| Compound | Band gap (eV) |
|---|---|
| CsSnBr0.99Cl2.01 | 2.42 |
| Cs3Sb2Br9 | 2.36 |
| Cs2LiYCl6 | 7.5 |
| Cs3Bi0.96Sb1.04Br9 | 2.47 |
| Cs3ZnI5 | 4.33 |
| CsMgI3 | 4.8 |
| CsI3 | 1.79 |
| CsInTe2 | 2.16 |
| CsBe2BO3F2 | 8.23 |
| Cs2Ga2S5 | 2.91 |